CuSCN
Band gap: 3.5 eV

Y4AlSiNO8
Band gap: 4.56 eV

Cu3N
Band gap: 1.75 eV

AgH3C4IN
Band gap: 2.92 eV

BaHfN2
Band gap: 2.17 eV

Zn2NF
Band gap: 2.8 eV

CaNbO2N
Band gap: 2.0 eV

Ca5As2(NH)2
Band gap: 2.01 eV

Bi2O2NCN
Band gap: 1.8 eV

CaMgZnN2
Band gap: 2.45 eV